| Crystal | Bandgap (eV) |
|---|---|
| KSrPS₄ | 3.92 |
| strontium | 0 |
| strontium yttrium niobate | 3.9 |
| Sr₂InO₃CuSe | 1.88 |
| strontium monosulfide | 4.1 |
| Sr2Ni0.6Zn0.4TeO6 | 3.8 |